CePd2Al is a metal, with no band gap.

CePt is a metallic conductor, and has no band gap.

CeCo2Si2 is metallic, so its band gap is 0 eV.

The accepted value for the band gap of cadmium diarsenide is 1.0 eV.

CdGaInS4's band gap is approximately 2.58 eV.

Take the band gap of Mn0.5Cd0.5S to be 2.24 eV.

Another example is BaCdGeS4, with a band gap of about 2.58 eV.

For CsCdInTe3, the band gap is 1.78 eV.

The band gap of ZnCd4Te5 is approximately 1.64 eV.

Al2CdSe4 is a semiconductor with a band gap of approximately 2.95 eV.